With an energy gap of 2.59 eV, Ti0.875V0.125O2 is a semiconductor. Take the energy gap of manganic oxide (Mn₂O₃) to be about 0.45 eV. Ag₂Ta₄O₁₁ has a 3.9 eV energy gap. The energy gap of SrSn0.8Al0.2O3 is 4.0 eV. Sr₃Sc₂Cu₂Se₂O₅ exhibits an energy gap of around 2.9 eV. LiNb0.3Ta0.7O3 exhibits an energy gap of 4.09 eV. Another example is zinc silicate (Zn₂SiO₄), with an energy gap of approximately 5.4 eV. For yttrium(III) oxide, the energy gap is around 5.6 eV. GdFe₂BiO₆ has a 1.8 eV energy gap. Rb₂LiVO₄ is a wide-gap material. Its energy gap is around 3.8 eV.